UNi₂In is metallic, so its forbidden gap is 0 eV. UAs₂ has no forbidden gap: it is a metal.